CeIr3 is metallic, so its gap is 0 eV. Consider CeVO4, which has a gap of around 1.8 eV. CeRh3C is a metallic conductor, and has no gap. Ce2Te3 is a semiconductor. Its gap is about 1.2 eV.